For yttrium orthosilicate (Y2SiO5), Eg = 6.69 eV. Another example is Sr2Cu(ClO)2, with a bandgap of about 2.0 eV. Dieuropium trioxide has a 4.3 eV bandgap. Ca3Ti2O7 is a wide-gap material with a bandgap of about 3.94 eV. The bandgap of disodium hexatitanate (Na2Ti6O13) is around 3.5 eV. Ti3GaO is a metal, with no bandgap.